Table 9. Bandgap of some solids
Material	$E_g$ (eV)
Te2P2O9	4.3
Cr2O3	3.4
BiOBr0.875I0.125	2.0
LaGaO3	4.4
CuNbO3 (monoclinic)	2.0
PbCO3	4.4
LaVO3	1.1
Pb0.67La0.22TiO3	3.26
Sr0.95La0.05TiO3	3.02
Bi2ClIO2	1.86